Reported measurements

Q: What unit cell has been measured for UH2C5N2O6 (C2/c, 298 K)?
A: 12.3 Å³ per atom.

Task: give the experimental result for DyMnO3 (Pnma, orthorhombic perovskite, Pbnm setting, 2.4 K).
Answer: unit cell a = 5.27 Å, b = 5.84 Å, c = 7.33 Å

Task: give the experimental result for YbMgNi4 (F-43m).
Answer: unit cell a = 7.05 Å

Q: What unit cell has been measured for C14H36I4N2Pb (P21/c, 296 K)?
A: 11.8 Å³ per atom.

Q: What unit cell has been measured for Rb2LiGaF6 (Fm-3m, powder)?
A: a = 8.21 Å.

Q: What unit cell has been measured for AgH2C3N2 (P21/c, 298 K)?
A: 11.6 Å³ per atom.

Task: give the experimental result for Li2W2O7 (P-1).
Answer: unit cell 12.3 Å³ per atom

Task: give the experimental result for Cs2Cr4O13 (P21/c, 293 K).
Answer: unit cell 18.0 Å³ per atom

Q: What unit cell has been measured for PrCd3P3 (P63/mmc)?
A: a = 4.26 Å, c = 20.9 Å, 23.5 Å³ per atom.

Task: give the experimental result for PH4I (P4/nmm).
Answer: unit cell a = 6.34 Å, c = 4.62 Å

Task: give the experimental result for Tb5Br8 (C2/m).
Answer: unit cell 30.0 Å³ per atom

Q: What unit cell has been measured for LaY4 (P63/mmc)?
A: a = 3.69 Å, c = 5.82 Å.

Q: What unit cell has been measured for Sb6S2O15 (Ccc2, 296 K)?
A: a = 12.03 Å, b = 18.94 Å, c = 5.86 Å, 14.5 Å³ per atom.

Q: What unit cell has been measured for ZrSi2 (Cmcm)?
A: a = 3.72 Å, b = 14.61 Å, c = 3.67 Å, 16.6 Å³ per atom.

Task: give the experimental result for BaGa2SiSe6 (R3, 93 K).
Answer: unit cell a = 9.97 Å, c = 9.05 Å

Q: What unit cell has been measured for Tb3Se4 (I-43d)?
A: a = 8.71 Å, 23.6 Å³ per atom.

Q: What unit cell has been measured for Ba7F12Cl2 (P-6, 294 K)?
A: a = 10.63 Å, c = 4.18 Å.

Q: What unit cell has been measured for Na2Mg2Si6O15 (Cmce)?
A: a = 14.16 Å, b = 17.59 Å, c = 10.21 Å, 12.7 Å³ per atom.

Task: give the experimental result for CuH9C4SCl (P21/c, 168 K).
Answer: unit cell 9.8 Å³ per atom

Q: What unit cell has been measured for SmCoO3 (Pnma)?
A: a = 5.35 Å, b = 7.5 Å, c = 5.28 Å, 10.6 Å³ per atom.

Q: What unit cell has been measured for Ag3AsS3 (R3c, 35 K)?
A: a = 10.77 Å, c = 8.71 Å, 20.8 Å³ per atom.

Task: give the experimental result for NH12NbC4O13 (P21/m, 153 K).
Answer: unit cell 9.4 Å³ per atom

Task: give the experimental result for K2NaCrF6 (Fm-3m, 293 K).
Answer: unit cell a = 8.28 Å

Q: What unit cell has been measured for Sr2ScO3CuSe (P4/nmm, powder)?
A: c = 15.71 Å.